Dinickel boride (Ni₂B) is a metal (E_g = 0 eV). Molybdenum monoboride (MoB) is a metallic conductor, and has no band gap. The band gap of LTB (Li₂B₄O₇) is about 10.1 eV. Chromium diboride is a metallic conductor, and has no band gap.